Some typical values of the bandgap are 0 eV for Nb3Se4, 2.2 eV for RbSmGeSe4, 1.7 eV for AgCd2GaSe4 and 0.33 eV for Bi2Te2.1Se0.9.